The valence and conduction bands of RbZn₄As₃ are separated by 0.58 eV. The accepted value for the band gap of cadmium tin arsenide is 0.26 eV. Consider Cs₃BAs₂, which has a band gap of about 1.8 eV. For CaNi₂As₂, the band gap is zero. Zinc monoarsenide has a 0.9 eV band gap. Barium manganese arsenide is a semiconductor whose band gap is 0.86 eV.